Values from experiment

Task: give the experimental result for La7Ni3 (P63mc, at 0.2 K, by zero-field muon spin relaxation, on a powder).
Answer: magnetic order none

Task: give the experimental result for GeHoRh (Pnma, at 2 K, by magnetisation measurements, on a polycrystal).
Answer: magnetic order antiferromagnetic

Task: give the experimental result for CCo12Ge4U6 (Im-3m, down to 2 K, by SQUID magnetometry, on a polycrystal).
Answer: magnetic order none

Q: What magnetic order has been measured for FeTe2O5Br (P21/c, monoclinic layered)?
A: antiferromagnetic.

Task: give the experimental result for TmAs (Fm-3m, at 4.2 K, by magnetic susceptibility).
Answer: magnetic order none

Task: give the experimental result for UO2 (Fm-3m, in a transverse 3-k pattern, by neutron diffraction, at low temperature).
Answer: magnetic order antiferromagnetic

Q: What magnetic order has been measured for HoMgSn (I4/mmm, in an incommensurate modulated pattern, by neutron diffraction, on a powder)?
A: antiferromagnetic.

Q: What magnetic order has been measured for MnCO3 (R-3c, calcite type)?
A: antiferromagnetic.

Q: What magnetic order has been measured for UFe6Ga6 (Immm, of the Fe moments, down to 5 K, by magnetisation and ac susceptibility, on a polycrystal, for Fe)?
A: ferromagnetic.

Q: What magnetic order has been measured for CuB2O4 (I-42d, in an incommensurate helix, at low temperature)?
A: antiferromagnetic.

Task: give the experimental result for CaCu3Ir4O12 (Im-3, down to 0.04 K, by muon spin relaxation, on a powder).
Answer: magnetic order none

Task: give the experimental result for YbAs (Fm-3m, rock salt).
Answer: magnetic order antiferromagnetic

Task: give the experimental result for PrMnO3 (Pnma, of the Mn moments, in an A-type pattern, at low temperature, for Mn).
Answer: magnetic order antiferromagnetic

Q: What magnetic order has been measured for YbPd2Sn (Fm-3m, k = (0, 0, 1), by neutron diffraction, on a polycrystal, at low temperature)?
A: antiferromagnetic.

Q: What magnetic order has been measured for Sr2CoO2Cu2S2 (I4/mmm, of the Co moments, by neutron diffraction, on a powder, at low temperature, for Co)?
A: antiferromagnetic.

Task: give the experimental result for CrCl2 (Pnnm, at 4.2 K, by neutron diffraction, on a powder).
Answer: magnetic order antiferromagnetic